NaSn₂As₂
Band gap: 0 eV

Na₃BiO₄
Band gap: 2.61 eV

Na₂Ti₆O₁₃
Band gap: 3.5 eV

Na₄SnS₄
Band gap: 3.25 eV

NaLiZnS₂
Band gap: 3.41 eV

NaAsS₂
Band gap: 2.23 eV